Rb3Cu8Se6 is a metal (E_g = 0 eV). It takes 1.79 eV to lift an electron across the forbidden gap of In1.2Ga0.8HgSe4. The accepted value for the forbidden gap of Na6ZnSe4 is 3.0 eV. It takes 1.72 eV to lift an electron across the forbidden gap of Cu2BaSnSe4.